LuRh₅
Bandgap: 0 eV

LuPd₂Sn
Bandgap: 0 eV

LuI₃
Bandgap: 4.2 eV

LaLuO₃
Bandgap: 5.6 eV